Values from experiment

| composition | value [x in Ba2-xSrxNiWO6 (Sr atoms per formula unit)], measured |
|---|---|
| Ba2NiWO6 (Fm-3m): Lower bound on the Sr content x in Ba2-xSrxNiWO6 at which the cubic Fm-3m structure gives way to tetragonal I4/m as Sr replaces Ba, without heating: the change lies between x = 1.2 and 1.4 (60% to 70% of the Ba replaced), and compositions with x from 1.4 to 2 are tetragonal and turn cubic when heated | 1.2 |